Consider BaSiN2, which has a bandgap of around 4.1 eV.

CsTaN2 exhibits a bandgap of 2.2 eV.

The bandgap of CuSCN is 3.5 eV.

MoN is a metal (Eg = 0 eV).

The accepted value for the bandgap of ThNCl is 3.79 eV.

For Mn3AlN, the bandgap is zero.

Li0.2Zn0.8Ge1.2Ga0.8N3 exhibits a bandgap of about 3.16 eV.

Ni3N has no bandgap: it is a metal.

Another example is CuNi(CN)4, with a bandgap of 2.7 eV.

The bandgap in Hg(CNO)2 amounts to 4.4 eV.